How wide is the band gap in TiSnO3? It's 1.82 eV. What is the band gap of Tb4Ti(SeO)4? It is 0.33 eV. For Rb1.56Ni0.78Ti7.22O16, the band gap is approximately 2.45 eV. The valence and conduction bands of Rb3Ti3P5O20 are separated by 3.54 eV.